ScPd₂Sn has no band gap: it is a metal. Consider BaPd(SeO₃)₂, which has a band gap of about 2.15 eV.